Consider Sr2F2Bi0.667S2, which has a bandgap of around 1.85 eV.

For Li2CdGeS4, $E_g$ = 3.15 eV.

Sm2Mn3Sb4S12 is known to have a bandgap of around 1.5 eV.

Rb6Ta4S25 is known to have a bandgap of about 2.35 eV.

Rhenium selenide sulfide is a semiconductor whose bandgap is about 1.39 eV.

Ag3CuS2 ($E_g$ = 1.05 eV) is a semiconductor.